CeV2BiO8 possesses a band gap of 1.69 eV.

Ti3Bi has a band gap of 0 eV. It is a metal.